Values from experiment

By experiment, one obtains for Co2Si (Pnma, 300 K) a resistivity of 66 μΩ cm.